The band gap in BS amounts to approximately 3.1 eV.

What is the band gap of PtSbS? It has none, as it is a metal.